Mg0.83Fe0.17O (Fm-3m, 300 K) | measured | bulk modulus 160 GPa
H2O (I41/amd, powder, 93 K) | measured | bulk modulus 19 GPa
LaFe4(CuO4)3 (Im-3) | measured | bulk modulus 133 GPa
YbSe (Fm-3m, powder) | measured | bulk modulus 61 GPa
RbBr (Fm-3m) | measured | bulk modulus 14 GPa
Ta (Im-3m, polycrystal) | measured | bulk modulus 198 GPa
CeRu4Sb12 (Im-3, filled skutterudite, 4.2 K) | measured | bulk modulus 97 GPa
SrGeO3 (Pm-3m, powder) | measured | bulk modulus 194 GPa
GeO2 (P3121) | measured | bulk modulus 39 GPa
Co3P2O8 (P21/c, powder, farringtonite-type monoclinic, 300 K) | measured | bulk modulus 75 GPa
BaWO4 (I41/a, powder, scheelite) | measured | bulk modulus 57 GPa
NaTi(SiO3)2 (C2/c) | measured | bulk modulus 116 GPa
CrF3 (R-3c, powder) | measured | bulk modulus 29 GPa
NpO2 (Fm-3m, fluorite) | measured | bulk modulus 200 GPa
W (Im-3m, bcc) | measured | bulk modulus 308 GPa
CaCO3 (R-3c) | measured | bulk modulus 76 GPa
FeN (P63/mmc) | measured | bulk modulus 185 GPa
As2O3 (Fd-3m) | measured | bulk modulus 11 GPa
CdS (P63mc) | measured | bulk modulus 62 GPa
TaN (P-62m, powder) | measured | bulk modulus 288 GPa
Ti2AlN (P63/mmc) | measured | bulk modulus 176 GPa
PbWO4 (I41/a) | measured | bulk modulus 64 GPa
Sn3N4 (Fd-3m, powder) | measured | bulk modulus 158 GPa
WN (P-6m2) | measured | bulk modulus 383 GPa